Table 5. Band gap of some solids
Material	E_g (eV)
CdAlInS₄	3.2
Sr₂Sb₂S₃O₂	2.44
Pu₃S₄	0.5
RbBiS₂	1.36